Energy gap
- B₆Si: 0.5 eV
- BS: 3.1 eV
- YRh₄B₄: 0 eV
- Sr₂Mg(BO₃)₂: 7.21 eV
- Cd₁₂Ge₁₇B₈O₅₈: 4.27 eV
- BaAl₂B₂O₇: 6.19 eV
- B4.3C: 2.09 eV
- B₁₂Sc: 0 eV
- B₁₂Y: 0 eV
- NaB₃P₂S₁₀: 3.42 eV